BaZr0.92Fe0.08O3
Band gap: 3.2 eV

Ba2FeSbS5
Band gap: 0.95 eV

CaKFe4As4
Band gap: 0 eV

iron(II) pyroborate
Band gap: 3.6 eV

GdFe2BiO6
Band gap: 1.8 eV

CaFeOS
Band gap: 1.43 eV

strontium iron niobate
Band gap: 2.06 eV

nickel gallium sulfide
Band gap: 1.5 eV

gallium monosulfide (GaS)
Band gap: 2.5 eV

Ga0.75In0.25Sb
Band gap: 0.5 eV